Cu₃TaS₄ has a 2.75 eV band gap. Cu0.11Li0.89GaO2 has a band gap of around 3.0 eV. CuP₂ exhibits a band gap of approximately 1.55 eV. The valence and conduction bands of CuGaS₂ are separated by about 2.43 eV.